What is the bandgap of Ni3Sn2S2? It has none, as it is a metal.

Eg(Tl2Sn2S5) = 1.17 eV.